formula	value (lab-measured) [degC per mol% Sr]
LaGaO3 (Pnma): Approximate fall in the first-order structural (orthorhombic to rhombohedral) transition temperature per mol% of La replaced by Sr, from 4 to 12% Sr (positive means the transition is lowered)	2